Table 7. Forbidden gap of some solids
Material	Eg (eV)
CaI2	6.0
RbIO3	4.0
InI3 (P21/c)	2.71
Tl6SeI4	1.86
BiSeI	1.32
BiI0.3Br0.7	0.2
CsSnIBr2	1.65
AuTeI	0.9
CsMgI3	4.8
AgBiI4	1.72